Laboratory data

| compound | ordered moment [μB], experimental |
|---|---|
| CeRhAl4Si2 (P4/mmm, powder, tetragonal KCu4S3 type, for Ce, 3.2 K) | 1.14 |
| Er2Be2SiO7 (P-421m, powder, tetragonal, for Er, 0.28 K) | 2.47 |
| TbScSb (P4/nmm, give or take 0.1, at 2 K, by neutron diffraction, on a powder, for Tb) | 7.7 |
| TbNi4Co (P6/mmm, hexagonal CaCu5-type, for Tb, 17 K) | 6 |
| CeCo2P2 (I4/mmm, powder, for Co, 2 K) | 0.94 |
| LaTiO3 (Pnma, at a low temperature, by neutron diffraction, on a powder, for Ti) | 0.57 |
| UNiSn (F-43m, tetragonal antiferromagnetic phase, for U) | 1.55 |
| Mn3Ir0.8Co0.2Si (P213, for Mn, 10 K) | 2.71 |